Some typical values of the band-gap energy are 0 eV for EuPdIn and 0 eV for Pd2Sn.